For UAu2In, the bandgap is zero.

B4Rh4Tm is metallic, so its bandgap is 0 eV.

What is the bandgap of TmIn3? It has none, as it is a metal.

Tm2O3 has a bandgap of 5.4 eV.